CsCdTbSe3 is known to have a band gap of around 2.67 eV.

The band gap of Cs2NaLu0.995Ce0.005Br6 is 6.46 eV.

CsNdTa2O7 has a band gap of 4.4 eV.

Cs2Hg3S4 has a 2.81 eV band gap.